Measured properties

Cu2CdGeSe4 (I-42m, powder) by measurement -> unit cell a = 5.747 Å, c = 11.051 Å
C6H3NOS (P21/c, 171 K) by measurement -> unit cell 11.47 Å³ per atom
Al2Pb3F12 (P21/c, 293 K) by measurement -> unit cell 13.47 Å³ per atom
MnPSe3 (R-3, powder, 295 K) by measurement -> unit cell a = 6.38 Å, c = 20.023 Å
Pd0.8695Au0.1305 (Fm-3m) by measurement -> unit cell a = 3.91 Å
C2H8N8O4 (P-1, 295 K) by measurement -> unit cell a = 4.369 Å, b = 9.404 Å, c = 10.742 Å
HoH9C4N2O8 (Pca21, 180 K) by measurement -> unit cell a = 18.221 Å, b = 6.575 Å, c = 7.585 Å, 9.47 Å³ per atom
C9H11NO3 (P1, 173 K) by measurement -> unit cell a = 4.801 Å, b = 6.552 Å, c = 7.505 Å
LaAlSi (I41/amd, polycrystal) by measurement -> unit cell a = 4.284 Å, c = 14.56 Å
Ga3Co (P42/mnm) by measurement -> unit cell a = 6.237 Å, c = 6.435 Å, 15.64 Å³ per atom
Tl2KMoF6 (Fm-3m, powder) by measurement -> unit cell a = 8.97 Å
Nb2AlC (P63/mmc) by measurement -> unit cell a = 3.107 Å, c = 13.888 Å